| Compound | Band gap (eV) |
|---|---|
| gadolinium manganite | 1.2 |
| Y2GdSbO7 | 2.44 |
| LaGdCuO4 | 1.8 |
| Gd4O4Se3 | 1.46 |
| GdPdBi | 0.08 |
| Gd2SO2 | 4.6 |